The band gap of boron thiophosphate (BPS4) is 3.3 eV. Cu2SiS3 has a 2.56 eV band gap. Another example is MgY6Si2S14, with a band gap of 2.26 eV. How wide is the band gap in rhenium sulfide selenide? It's 1.39 eV. Take the band gap of TlSbP2S6 to be 2.34 eV. Sr2ZnGe2OS6 is known to have a band gap of 3.3 eV. What is the band gap of Tb4GaSbS9? It is approximately 2.44 eV. Mn0.5Cd0.5S is known to have a band gap of 2.24 eV. AgInS2 (chalcopyrite) ($E_g$ = 1.9 eV) is a semiconductor. The valence and conduction bands of CsYSiS4 are separated by 3.8 eV.